DyVO₄ has a bandgap of 3.72 eV. For DyMo₆Se₈, the bandgap is zero. For Rb₃Cu₈S₆, the bandgap is zero. Cu2ZnSn0.5Si0.5S4 has a 1.7 eV bandgap. ZnCu1.6Ag0.4SnSe4 has a 0.95 eV bandgap. Eg(Cu₃Cd₂In₃S₈) = 1.43 eV.